Vanadium beryllide (VBe12) has no energy gap: it is a metal. The energy gap of Nb3Be2 is 0 eV, as it is metallic. Beryllium is a metal (E_g = 0 eV). Nb2Be17 is a metal, with no energy gap. Beryllium sulfide (BeS) is an insulator whose energy gap is 5.5 eV. The energy gap in Cd0.97Be0.03Te amounts to 1.61 eV.